It takes 5.96 eV to lift an electron across the forbidden gap of BN (hexagonal). The valence and conduction bands of calcium boride (CaB6) are separated by about 1.0 eV. CeCo12B6 has a forbidden gap of 0 eV. It is a metal. The forbidden gap of trinickel boride (Ni3B) is 0 eV, as it is metallic. B2LuOs has a forbidden gap of 0 eV. It is a metal. It takes 8.43 eV to lift an electron across the forbidden gap of KBe2BO3F2. CeIr3B2 is a metal (E_g = 0 eV). How wide is the forbidden gap in SnB2O3F2? It's about 5.1 eV. The accepted value for the forbidden gap of ytterbium hexaboride (YbB6) is 0.3 eV. URu4B4 has no forbidden gap: it is a metal.